HfRe2 is metallic, so its band gap is 0 eV. How wide is the band gap in ReSeS? It's 1.39 eV.